TbScSb (P4/nmm, give or take 0.1, at 2 K, by neutron diffraction, on a powder, for Tb) by measurement -> ordered moment 7.7 μB
NdCrO4 (I41/amd, at 2 K, by neutron diffraction, on a powder, for Cr) by measurement -> ordered moment 0.66 μB